The bandgap is 0.22 eV for InTe, 1.23 eV for CuGaTe2, 0.21 eV for Sn1.03Te and 0.4 eV for CrSiTe3.